Take the gap of NdTe₂ to be around 0.48 eV. What is the gap of NdSe? It has none, as it is a metal. It takes 4.6 eV to lift an electron across the gap of Nd₂O₃. How wide is the gap in Nd₂Se₃? It's around 1.6 eV. NdMo₆Se₈ has a gap of 0 eV. It is a metal. The accepted value for the gap of NdCrO₃ is 3.1 eV.